| Material | E_g (eV) |
|---|---|
| C2H8CdI2N4S2 | 3.83 |
| Nb2CS2 | 0 |
| YPd2B2C | 0 |
| MoC0.5 | 0 |